Some typical values of the band gap are 1.89 eV for In0.8Ga1.2HgSe4, 4.7 eV for strontium gallate, 3.93 eV for Na₂Ga₂SiS₆ and 0 eV for Nb₃Ga.